| Material | $E_g$ (eV) |
|---|---|
| KCdCO3F | 5.11 |
| K2PdC2 | 2.55 |